E_g(CsTe₂O₆) = 1.36 eV. For Te₃Cl₂, E_g = 1.52 eV. With a band gap of approximately 0.77 eV, AuIn₅Te₈ is a semiconductor. The band gap of CoTe₂ is 0 eV, as it is metallic. MnCd₄Te₅ has a wider band gap (1.72 eV) than KMnCuTe₂ (0.95 eV). With a band gap of around 3.67 eV, Li₂TiTeO₆ is a wide-gap material. The accepted value for the band gap of YbTe is around 1.8 eV. The band gap in AuTeI amounts to 0.9 eV. Al₂Te₃ exhibits a band gap of 2.5 eV.